The gap is 2.0 eV for Tl2Ge2Se5, 3.2 eV for Sr2MnGe2OS6, 1.21 eV for GeS0.15Se0.85 and 1.6 eV for Tl4GeSe4.